| Compound | $E_g$ (eV) |
|---|---|
| nickel difluoride | 9.0 |
| AlNiU | 0 |
| nickel disulfide (NiS₂) | 0.27 |
| NiZr | 0 |
| Ni0.5Zn0.5Fe2O4 | 2.02 |
| La₂Ni₂In | 0 |